Cd0.877Zn0.123Te has a band gap of around 1.58 eV. CsCdCl₃'s band gap is 4.75 eV. The band gap in CdP₂ amounts to 2.02 eV. Another example is CdAs₂, with a band gap of approximately 1.0 eV. Cs₄Cd(BiCl₆)₂ (E_g = 3.2 eV) is a wide-gap material. ZnCd₄Te₅ has a band gap of 1.64 eV. It takes around 2.3 eV to lift an electron across the band gap of CdSc₂S₄. K₂Cd(SeO₃)₂ is characterized by a band gap of 4.77 eV. CdSb and Cd₂P₂Se₆ have band gaps of 0.45 and 2.28 eV, respectively.